ZnGeAs2's band gap is 1.15 eV.

For BaHgGeSe4, the band gap is 2.49 eV.

Cu2CdGeS1.6Se2.4 is characterized by a band gap of 1.61 eV.

Take the band gap of Cu1.95Zn1.00Ge0.37Si0.64Se4 to be around 1.78 eV.